Lutetium phosphate (LuPO4)'s band gap is 8.27 eV.

Ba2B5O9Cl has a band gap of 6.56 eV.